Measurements on Na0.968Ca0.032Al0.968Mg0.032Si2O6 (C2/c) yield an elastic constant C25 of 17 GPa.